| Compound | E_g (eV) |
|---|---|
| Sr(ZnN)2 | 1.6 |
| Ca2.5Sr0.5Ti2O7 | 3.9 |